Fe₃Si₅Y₂ has a band gap of 0 eV. It is a metal. With a band gap of 6.5 eV, ZrSiO₄ is an insulator. CFe₂Si₂Y₂ is a metal (Eg = 0 eV). Mn₁₅Si₂₆ possesses a band gap of 0.7 eV. HfSiS has no band gap: it is a metal. ScRuSi has a band gap of 0 eV. It is a metal.